Forbidden gap
- copper cobalt sulfide (CuCo2S4): 0 eV
- Co3Th7: 0 eV
- LaCo2AsN: 0 eV
- dicobalt germanide: 0 eV
- cobalt disulfide (CoS2): 0 eV
- dimagnesium cobalt pentahydride: 2.0 eV